Cr₂₃C₆
Band gap: 0 eV

Ba0.928Ca0.072Si2
Band gap: 1.17 eV

Ca₂FeClO₃
Band gap: 2.19 eV

CaLa₄Ti₄O₁₅
Band gap: 3.79 eV

Ca₂CdAs₂
Band gap: 1.0 eV

Li₃CaMnN₃
Band gap: 1.19 eV

CaC₆
Band gap: 0 eV

dicalcium magnesium disilicate (Ca₂MgSi₂O₇)
Band gap: 7.0 eV

CCOC
Band gap: 2.04 eV

rubidium calcium trifluoride
Band gap: 10.9 eV